| Material | Band-gap energy (eV) |
|---|---|
| TlGaSnSe4 | 1.95 |
| TlI | 2.8 |
| CsTl0.84Cl3 | 2.5 |
| TlPbI3 | 2.3 |